The conduction band of zirconium dioxide (ZrO₂) lies 5.8 eV above its valence band.

What is the gap of Zr₃Tl? It has none, as it is a metal.

What is the gap of dizirconium silicide (Zr₂Si)? It has none, as it is a metal.

It takes 4.2 eV to lift an electron across the gap of BaZr0.5Sn0.5O3.